Experimental results

Task: give the experimental result for MnSi (P213, at 5 K).
Answer: spin stiffness 52 meV Å²